Eg(Sr2Sb2S3O2) = 2.44 eV.

Eg(boron sulfide (B2S3)) = 3.7 eV.

CeYbS3's band gap is approximately 1.3 eV.

Ag2ZnGeS4 has a band gap of 2.5 eV.

What is the band gap of ruthenium disulfide (RuS2)? It is 1.3 eV.

For EuScCuS3, the band gap is about 1.63 eV.

The valence and conduction bands of Cu2SrSiS4 are separated by 3.04 eV.

It takes 3.2 eV to lift an electron across the band gap of barium copper sulfur fluoride (BaCuSF).

With a band gap of 2.44 eV, Cs2TiAg2S4 is a semiconductor.

For strontium thiogallate, the band gap is 4.4 eV.